Going from Tl₄PbTe₃ to Bi1.5Sb0.5Te1.7Se1.3, the band gap rises from 0.19 eV to 0.24 eV. For FeTe₂, the band gap is approximately 0.92 eV. Sn1.03Te is a narrow-gap material with a band gap of 0.21 eV. Bi₂Te₂S is a narrow-gap material whose band gap is approximately 0.22 eV. It takes 0.33 eV to lift an electron across the band gap of Te. For Ga2Se0.3Te2.7, $E_g$ = 1.15 eV. It takes 4.4 eV to lift an electron across the band gap of Ba₃Zn₆(TeO₆)(Si₂O₇)₂. MnCdTe₂ exhibits a band gap of about 2.1 eV. Another example is ZrGeTe₄, with a band gap of about 0.5 eV.